It takes 2.33 eV to lift an electron across the band gap of Pb3.0SBr2.6I1.5.

Take the band gap of Cs4PbCl6 to be about 4.37 eV.

Lead(II) selenide's band gap is about 0.27 eV.

Lead (Pb) is metallic, so its band gap is 0 eV.

Going from lead thiohypodiphosphate (Pb2P2S6) to SnPbO3, the band gap rises from 2.57 eV to 2.8 eV.

What is the band gap of TlDyP2Se6? It is around 2.03 eV.

Tin hexaselenohypodiphosphate exhibits a band gap of about 1.73 eV.

The band gap of GaP0.2As0.8 is around 1.65 eV.

SrZn2P2 is a semiconductor with a band gap of 1.7 eV.